{"formula": "Ti0.96Gd0.01Nb0.03O2 (I41/amd, doped, anatase, diffuse reflectance)", "source": "experimental", "band gap [eV]": 2.71}
{"formula": "Cu2PbGeS4 (P31, powder, diffuse reflectance)", "source": "experimental", "band gap [eV]": 1.55}
{"formula": "Sr2ZnCu2(SO)2 (I4/mmm)", "source": "experimental", "band gap [eV]": 2.5}
{"formula": "Nb2O5 (P2/m, nanostructure, monoclinic H-Nb2O5, monochromated low-loss EELS in TEM)", "source": "experimental", "band gap [eV]": 3.2}
{"formula": "CuInSe2 (I-42d, optical absorption)", "source": "experimental", "band gap [eV]": 1.05}
{"formula": "Bi2MoO6 (Pca21, nanostructure, orthorhombic gamma, UV-Vis absorption)", "source": "experimental", "band gap [eV]": 2.52}
{"formula": "LiNbO3 (R3c, UV absorption edge)", "source": "experimental", "band gap [eV]": 3.88}
{"formula": "Cu1.99Zn1.03Sn0.99Se4 (I-4, film, photoluminescence excitation, 4.2 K)", "source": "experimental", "band gap [eV]": 0.99}
{"formula": "La4Se3O4 (Amm2, powder, diffuse reflectance)", "source": "experimental", "band gap [eV]": 1.9}
{"formula": "ZnIn2Se2.4Te1.6 (I-42m, film, optical absorption, 295 K)", "source": "experimental", "band gap [eV]": 1.6}
{"formula": "HgCr2Se4 (Fd-3m, optical absorption edge, 295 K)", "source": "experimental", "band gap [eV]": 0.8}
{"formula": "Lu2SO2 (P-3m1, powder, diffuse reflectance)", "source": "experimental", "band gap [eV]": 4.48}
{"formula": "Ni0.96Mn0.04O (R-3m, nanostructure, UV-visible absorption)", "source": "experimental", "band gap [eV]": 3.74}
{"formula": "CrCuS2 (R3m, nanostructure, UV-vis-NIR absorption)", "source": "experimental", "band gap [eV]": 0.83}
{"formula": "Zn0.95Sb0.05O (P63mc, film, optical transmission, 295 K)", "source": "experimental", "band gap [eV]": 3.32}
{"formula": "Cs2Te (Pnma, film)", "source": "experimental", "band gap [eV]": 3.3}
{"formula": "SrZnO2 (Pnma, nanostructure, optical absorption edge)", "source": "experimental", "band gap [eV]": 3.95}
{"formula": "Ga2Se3 (Cc, optical absorption edge)", "source": "experimental", "band gap [eV]": 2.28}
{"formula": "PdSe2 (Pbca, layered pentagonal, optical transmission and reflection)", "source": "experimental", "band gap [eV]": 0.5}
{"formula": "As (Cmce, quoted from a scanning tunnelling study)", "source": "experimental", "band gap [eV]": 0.29}
{"formula": "In2FeS3.6Se0.4 (Fd-3m, optical transmission edge, 300 K)", "source": "experimental", "band gap [eV]": 1.33}
{"formula": "BaTeO3 (P21/c, powder, diffuse reflectance)", "source": "experimental", "band gap [eV]": 4.2}
{"formula": "SiC (F-43m, cubic 3C zincblende)", "source": "experimental", "band gap [eV]": 2.4}
{"formula": "Al0.81In0.19N (P63mc, polarised optical transmission, along c)", "source": "experimental", "band gap [eV]": 4.2}
{"formula": "NiO0.96F0.04 (R-3m, film, optical transmission)", "source": "experimental", "band gap [eV]": 3.61}
{"formula": "Ba2ScTaO6 (Fm-3m, powder, diffuse reflectance)", "source": "experimental", "band gap [eV]": 4.66}
{"formula": "Ca3CoMnO6 (R-3c, film, UV-visible absorption)", "source": "experimental", "band gap [eV]": 1.73}
{"formula": "Cu2O (Pn-3m, surface, cuprite, simple cubic, time-resolved two-photon photoemission, 300 K)", "source": "experimental", "band gap [eV]": 2.12}
{"formula": "Ag2CrO4 (Pnma, nanostructure, orthorhombic, UV-vis diffuse reflectance)", "source": "experimental", "band gap [eV]": 1.85}
{"formula": "P (Cmce, monolayer, puckered black phosphorus monolayer)", "source": "experimental", "band gap [eV]": 2.2}
{"formula": "K3Cu3Th2S7 (Pbcn, optical)", "source": "experimental", "band gap [eV]": 2.49}
{"formula": "VO2 (P21/c, film, monoclinic M1, UV-vis-NIR reflectance)", "source": "experimental", "band gap [eV]": 0.64}